Rb2Ag2GeSe4 is known to have a band gap of 1.83 eV. Rb2TeI6 and RbPb2Cl2Br3 have band gaps of 1.43 and 3.62 eV, respectively. SrRbFe4As4 is a metallic conductor, and has no band gap.